La4InSbS9 is characterized by a bandgap of 2.07 eV.

Another example is LaF3, with a bandgap of around 9.7 eV.

LaRuSi3 is metallic, so its bandgap is 0 eV.

What is the bandgap of LaPt? It has none, as it is a metal.

LaBr3 is an insulator whose bandgap is 5.3 eV.

What is the bandgap of LaPtSi? It has none, as it is a metal.

Going from LaFS0.81Se0.19 to La2MoO6, the bandgap rises from 2.53 eV to 3.65 eV.

LaFe0.5Mo0.5O3 has a 2.03 eV bandgap.

La2O2SO4 is an insulator with a bandgap of about 5.3 eV.